Eg(InGaZn9O12) = 3.02 eV.

EuNbO4 (Eg = 4.73 eV) is a wide-gap material.